E_g(CuGa3S5) = 2.4 eV.

For Zn0.5Mg0.5Ga2O4, the bandgap is 4.75 eV.

Ga1.8In0.2O3 (E_g = 4.36 eV) is a wide-gap material.

Consider CuGaSe2, which has a bandgap of about 1.68 eV.

PdGa5 has no bandgap: it is a metal.

GaSe0.7Te0.3 exhibits a bandgap of 1.79 eV.